For K6CdTe4, Eg = 2.51 eV. CdS (wurtzite) and Cd(LuS2)2 have band gaps of 2.42 and 2.5 eV, respectively. What is the band gap of Cd4P2Cl3? It is around 2.21 eV. ZnCdSe2 is a semiconductor whose band gap is 2.1 eV. Another example is Cd0.97Be0.03Te, with a band gap of 1.61 eV.